LaORuP is a metal, with no band gap. For LiMgP0.83V0.17O4, the band gap is approximately 3.9 eV.